Experimental results

When LaAgSb2 (P4/nmm, powder) is measured, the bulk modulus is 74 GPa.
Researchers measured CdSe (P63mc, wurtzite) and found that its bulk modulus is 53 GPa.
When WN (P-6m2, powder) is measured, the bulk modulus is 342 GPa.
When Zn(CN)2 (Pn-3m, powder, cubic, 300 K) is measured, the bulk modulus is 34.19 GPa.
When HfC0.97 (Fm-3m, 300 K) is measured, the bulk modulus is 243 GPa.
When FeGe (P213, powder, cubic B20, 295 K) is measured, the bulk modulus is 130 GPa.
Researchers measured BiTeI (P3m1) and found that its bulk modulus is 20.5 GPa.
Researchers measured Pt (Fm-3m) and found that its bulk modulus is 280.1 GPa.